{"formula": "CuFeSb (P4/nmm, polycrystal, 2 K)", "source": "experimental", "saturation moment per atom [μB]": 0.5667}
{"formula": "CePd2P2 (I4/mmm, ThCr2Si2-type tetragonal, 2 K)", "source": "experimental", "saturation moment per atom [μB]": 0.328}
{"formula": "Sc0.83Nb0.17Fe2 (P63/mmc, 4 K)", "source": "experimental", "saturation moment per atom [μB]": 0.8167}
{"formula": "Sc0.8Nb0.2Fe2 (P63/mmc, 4 K)", "source": "experimental", "saturation moment per atom [μB]": 0.8633}
{"formula": "Th2Fe17N2.6 (R-3m, 5 K)", "source": "experimental", "saturation moment per atom [μB]": 1.755}
{"formula": "Ta3CrS6 (P6322)", "source": "experimental", "saturation moment per atom [μB]": 0.28}
{"formula": "GdNi (Cmcm, orthorhombic CrB type)", "source": "experimental", "saturation moment per atom [μB]": 3.6}
{"formula": "Zn0.1Fe2.9O4 (Fd-3m, nanostructure, 5 K)", "source": "experimental", "saturation moment per atom [μB]": 0.6601}
{"formula": "TbNi4B (P6/mmm, polycrystal)", "source": "experimental", "saturation moment per atom [μB]": 1.05}
{"formula": "EuZn2Sb2 (P-3m1, trigonal, 1.72 K)", "source": "experimental", "saturation moment per atom [μB]": 1.318}
{"formula": "CeRh3B2 (P6/mmm, hexagonal CeCo3B2-type)", "source": "experimental", "saturation moment per atom [μB]": 0.075}
{"formula": "Rh2Mn1.1Sb0.9 (I4/mmm)", "source": "experimental", "saturation moment per atom [μB]": 0.8798}
{"formula": "NiMn2Sn (Fm-3m, 3 K)", "source": "experimental", "saturation moment per atom [μB]": 0.7}
{"formula": "Co1.1Mn1.9Ga (F-43m, 5 K)", "source": "experimental", "saturation moment per atom [μB]": 0.585}
{"formula": "CoFeMnAl (F-43m, 5 K)", "source": "experimental", "saturation moment per atom [μB]": 0.775}
{"formula": "YFe2 (Fd-3m, 10 K)", "source": "experimental", "saturation moment per atom [μB]": 1}
{"formula": "SmCo3B2 (P6/mmm, powder, 4.2 K)", "source": "experimental", "saturation moment per atom [μB]": 0.03}
{"formula": "Zn0.45Fe2.55O4 (Fd-3m, 5 K)", "source": "experimental", "saturation moment per atom [μB]": 0.6641}
{"formula": "CeGaGe (I41md, LaPtSi-type tetragonal, 1.7 K)", "source": "experimental", "saturation moment per atom [μB]": 0.5167}
{"formula": "Dy(GeRh)2 (I4/mmm, 1.4 K)", "source": "experimental", "saturation moment per atom [μB]": 1.594}
{"formula": "Co1.9Mn0.1B (I4/mcm, 100 K)", "source": "experimental", "saturation moment per atom [μB]": 0.49}
{"formula": "Co2MnGe (Fm-3m, film, L2_1 full Heusler)", "source": "experimental", "saturation moment per atom [μB]": 1.255}
{"formula": "Fe0.25Co0.25Ni0.25Pd0.25 (Fm-3m, 50 K)", "source": "experimental", "saturation moment per atom [μB]": 1.478}
{"formula": "Mn0.45Fe0.55NiSi (Pnma, 5 K)", "source": "experimental", "saturation moment per atom [μB]": 0.7095}
{"formula": "Mn0.4Al0.6Ni3 (Pm-3m)", "source": "experimental", "saturation moment per atom [μB]": 0.4}
{"formula": "KCrSe2 (R-3m, 2 K)", "source": "experimental", "saturation moment per atom [μB]": 0.6825}
{"formula": "Co1.95MnSi1.05 (Fm-3m, 4.2 K)", "source": "experimental", "saturation moment per atom [μB]": 1.235}
{"formula": "TbAl2 (Fd-3m, polycrystal, 2 K)", "source": "experimental", "saturation moment per atom [μB]": 2.987}
{"formula": "CoMnGa2 (Fm-3m, 5 K)", "source": "experimental", "saturation moment per atom [μB]": 0.335}
{"formula": "SmFe4Sb12 (Im-3, filled skutterudite, LaFe4P12-type, 5 K)", "source": "experimental", "saturation moment per atom [μB]": 0.04118}
{"formula": "DyCo3B2 (P6/mmm)", "source": "experimental", "saturation moment per atom [μB]": 1.573}
{"formula": "GdCo3B2 (P6/mmm)", "source": "experimental", "saturation moment per atom [μB]": 1.15}